Some typical values of the energy gap are 0.32 eV for iron tetraphosphide (FeP₄), 0.2 eV for iron diarsenide (FeAs₂), 0 eV for Dy(FeGe)₂, 0 eV for Ba₂Ti₂Fe₂As₄O, 2.17 eV for LaBiFe₂O₆, 1.82 eV for FeAgO₂, 0 eV for Ga₄Fe₃, 0.3 eV for BaFe1.79Se3, 1.3 eV for FePSe₃ and 0.1 eV for iron(II) sulfide.